Band gap
- Ba5Nb4O15: 3.8 eV
- Nb2SC: 0 eV
- Ba3LaNb3O12: 4.07 eV
- Sr5Nb4O15: 4.04 eV